| Crystal | Band gap (eV) |
|---|---|
| GdScS₃ | 2.1 |
| ZnSc₂Se₄ | 1.35 |
| Sc | 0 |
| CuScO₂ | 3.5 |
| Ba₂ScSbO₆ | 4.2 |
| CsHgSbSe₃ | 1.65 |